The valence and conduction bands of SbNbO₄ are separated by around 3.1 eV. Take the gap of Bi₁₂GeO₂₀ to be about 3.25 eV. Sn0.97Ni0.03O2 is a wide-gap material whose gap is approximately 3.76 eV. LaBi₂ClO₄'s gap is 2.79 eV. Tb₄Ti(SeO)₄ exhibits a gap of approximately 0.33 eV. Cobalt(II) tantalate (CoTa₂O₆) is a wide-gap material with a gap of 3.22 eV. What is the gap of K₆Sb₁₂O₁₈(SbS₃)₂? It is 2.25 eV. The conduction band of CsHf0.5W1.5O6 lies around 3.5 eV above its valence band. The gap is 3.68 eV in Lu0.5Ho0.5VO4, against 2.85 eV in SmHfO₂N.